Experimental results

Task: give the experimental result for U3Si2 (P4/mbm, polycrystal, 94% dense, 295 K).
Answer: Young's modulus 130.4 GPa